The band gap is 1.73 eV for tin hexaselenohypodiphosphate, 1.96 eV for Pb2Pd(SeO3)2Cl2, 1.65 eV for ThSeO, 1.71 eV for Tl2CdGeSe4, 0.84 eV for KBiSe2 (alloy) and 1.45 eV for Ba2As2Se5.